LiVCuO4 has a 2.15 eV bandgap. The conduction band of ErV2BiO8 lies 2.63 eV above its valence band. Pb2V3Se5O18 is a wide-gap material whose bandgap is 3.14 eV. V2PO5 is a narrow-gap material. Its bandgap is 0.48 eV. For vanadium-gallium, the bandgap is zero. Manganese(II) metavanadate (MnV2O6) is characterized by a bandgap of 1.31 eV.